Ba0.4Sr0.6Nb2O6 is a wide-gap material whose bandgap is 3.35 eV. The valence and conduction bands of Ba0.5Sr0.5Nb2O6 are separated by about 3.4 eV. For Ba2BiInSe5, $E_g$ = 1.4 eV. The bandgap in Ba2ThCu2S5 amounts to around 1.86 eV. The bandgap in BaCu2Ge0.3Sn0.7Se4 amounts to 1.57 eV. For Ba, the bandgap is zero. Ba0.6Sr0.4TiO3 is a wide-gap material. Its bandgap is around 3.1 eV. BaNi2P2 is a metal ($E_g$ = 0 eV). BaSnO3 is a wide-gap material. Its bandgap is approximately 3.1 eV. BaTa2V2O11 is known to have a bandgap of 2.36 eV.